Ag8GeS6 possesses a bandgap of around 1.39 eV.

Hafnium digermanide (HfGe2) is metallic, so its bandgap is 0 eV.

The bandgap of SrGeOSe2 is 3.16 eV.

BaCdGeS4 exhibits a bandgap of 2.58 eV.

Na2MnGe2Se6 has a 1.93 eV bandgap.

RuGe is a narrow-gap material with a bandgap of about 0.15 eV.

GeHfIr has no bandgap: it is a metal.

For Ti5Ge3, the bandgap is zero.

The bandgap of CaGe3 is 0 eV, as it is metallic.

Lithium orthothiogermanate (Li4GeS4) possesses a bandgap of 4.13 eV.